Laboratory data

BaGa2GeS6 (R3) was studied experimentally, and its band gap equals 3.37 eV.
As measured, Se (P3221, film) is found to have a band gap of 1.83 eV.
As measured, AlSb (F-43m) is found to have a band gap of 1.6 eV.
As measured, Ni0.952Zn0.048O (Fm-3m, film, optical transmission) is found to have a band gap of 3.93 eV.
As measured, SrTaO2N (I4/mcm, powder, tetragonal perovskite, diffuse reflectance) is found to have a band gap of 2.1 eV.
Y0.95Dy0.05VO4 (I41/amd, diffuse reflectance onset, 295 K) was studied experimentally, and its band gap equals 3.5 eV.
As measured, GeO2 (P42/mnm, rutile, spectroscopic ellipsometry) is found to have a band gap of 4.6 eV.
Sn0.98Al0.02O2 (P42/mnm, film, transmittance) was studied experimentally, and its band gap equals 3.79 eV.
In0.75Ga0.25P (P63mc, nanostructure, photoluminescence assigned to band-to-band emission, 10 K) was studied experimentally, and its band gap equals 1.6 eV.
Nb2SiTe4 (P21/c, monoclinic layered, scanning tunnelling spectroscopy, 77 K) was studied experimentally, and its band gap equals 0.39 eV.
MnTe (P63/mmc, film, hexagonal NiAs-type, optical absorption spectroscopy, 25 K) was studied experimentally, and its band gap equals 1.41 eV.
As measured, CuInTe2 (I-42d) is found to have a band gap of 1.0 eV.